Bismuth selenide bromide possesses a forbidden gap of around 1.5 eV.

Uranium dibismuthide (UBi2) is a metallic conductor, and has no forbidden gap.